formula	value (measured) [% per unit Ti fraction]
Sr2TiO4 (I4/mmm): Relative change of the lattice constant c per unit Ti fraction y in Sr2Ru(1-y)Ti(y)O4, at the Ru-rich end (y from 0 to 0.09, 91-100% Ru); negative means that c shrinks as Ti replaces Ru, and so grows as Ru replaces Ti	-1.9